| Material | E_g (eV) |
|---|---|
| Si4P4Ru | 1.9 |
| titanium monosilicide | 0 |
| Ho2Al3Si2 | 0 |
| yttrium disilicide (YSi2) | 0 |
| Yb2AlSi2 | 0 |
| UCu2Si2 | 0 |